What is the forbidden gap of GaAs0.25Sb0.75? It is around 0.68 eV.

The conduction band of copper antimony diselenide (CuSbSe₂) lies 1.1 eV above its valence band.

For OsSbS, the forbidden gap is 1.2 eV.

LaAuSb₂ has a forbidden gap of 0 eV. It is a metal.

Rubidium antimonide (Rb₃Sb) is known to have a forbidden gap of approximately 1.0 eV.

Co(SbO₃)₂ exhibits a forbidden gap of 1.82 eV.